Forbidden gap
- ytterbium(II) telluride (YbTe): 1.8 eV
- Ga2Se0.6Te2.4: 1.2 eV
- cesium telluride: 3.3 eV
- aluminium telluride (Al₂Te₃): 2.5 eV